BaFe4Sb12
Band gap: 0 eV

FeSi4P4
Band gap: 1.18 eV

HoFe0.5Cr0.5O3
Band gap: 1.94 eV

FeAsSe
Band gap: 0.6 eV